Measured properties

## Nb3Sb (Pm-3n)
Measured results
unit cell: a = 5.26 Å, 18.19 Å³ per atom

## C8H10CoN4O6S2 (P-1, 300 K)
Measured results
unit cell: 10.07 Å³ per atom

## EuPd2Sb2 (P4/nmm, 173 K)
Measured results
unit cell: a = 4.653 Å, c = 10.627 Å

## TbIn5Rh (P4/mmm, 293 K)
Measured results
unit cell: a = 4.6 Å, c = 7.437 Å, 22.48 Å³ per atom

## LaNi3.5Mn1.5 (P6/mmm, 295 K)
Measured results
unit cell: a = 5.139 Å, c = 4.11 Å

## PH3O4 (P212121, 295 K)
Measured results
unit cell: a = 4.564 Å, b = 8.361 Å, c = 14.153 Å, 8.44 Å³ per atom

## KTiAsO5 (Pna21, 293 K)
Measured results
unit cell: a = 13.103 Å, b = 6.558 Å, c = 10.746 Å, 14.43 Å³ per atom

## RhO2 (P42/mnm, powder)
Measured results
unit cell: a = 4.486 Å, c = 3.088 Å

## ZrS3 (P21/m, powder)
Measured results
unit cell: a = 5.111 Å, b = 3.618 Å, c = 8.973 Å

## CoS2 (Pa-3, powder, pyrite)
Measured results
unit cell: a = 5.535 Å

## CCl2OS (P21/c, 130 K)
Measured results
unit cell: a = 6.034 Å, b = 10.311 Å, c = 7.226 Å

## FeVMoO7 (P-1, 153 K)
Measured results
unit cell: a = 5.564 Å, b = 6.669 Å, c = 7.909 Å

## HCSO3F3 (P21/c, 173 K)
Measured results
unit cell: 12.92 Å³ per atom

## Cr3Os (Pm-3n)
Measured results
unit cell: a = 4.684 Å, 12.85 Å³ per atom

## Cr3AsN (I4/mcm)
Measured results
unit cell: a = 5.36 Å, c = 8.066 Å, 11.59 Å³ per atom

## MgH8Cl2O4 (P21/c, 298 K)
Measured results
unit cell: 11.24 Å³ per atom

## MgZn7O8 (P63mc, 298 K)
Measured results
unit cell: a = 3.251 Å, c = 5.198 Å

## NdP (Fm-3m)
Measured results
unit cell: a = 5.682 Å, 22.93 Å³ per atom

## Mn2H8S3N2O12 (P213, 295 K)
Measured results
unit cell: a = 10.188 Å, 9.79 Å³ per atom

## Pt0.702Ru0.298 (Fm-3m)
Measured results
unit cell: a = 3.891 Å

## C17H14N2S (P-1, 293 K)
Measured results
unit cell: 10.89 Å³ per atom

## Cs5Ga3Se7 (C2/m)
Measured results
unit cell: 35.97 Å³ per atom

## NbBiO4 (Pnna)
Measured results
unit cell: a = 5.683 Å, b = 11.717 Å, c = 4.985 Å, 13.83 Å³ per atom

## NaMnCrF6 (P321)
Measured results
unit cell: a = 8.993 Å, c = 5.003 Å, 12.98 Å³ per atom